composition	value (lab-measured) [1e-15 Ohm m2]
Pd (Fm-3m, film, 4.2 K): Increase in area times resistance per added Pd/Ir bilayer (two interfaces, 2AR), current perpendicular to the layers at 4.2 K, in sputtered multilayers of equal Pd and Ir thickness with (111), not (110), interfaces	1.02